SnS1.62Se0.38 is known to have an energy gap of approximately 1.79 eV. The energy gap of Bi2Te2Se is around 0.3 eV. E_g(CsH3(SeO3)2) = 4.77 eV. With an energy gap of 2.23 eV, LaFS0.11Se0.89 is a semiconductor.